The band gap is 2.0 eV for silicon triboride (SiB₃) and 3.7 eV for diboron trisulfide (B₂S₃).